| Material | Band gap (eV) |
|---|---|
| K₃Sm(AsS₄)₂ | 2.2 |
| Sm₂O₃ | 5.0 |
| CoSn | 0 |
| Nb₆Sn₅ | 0 |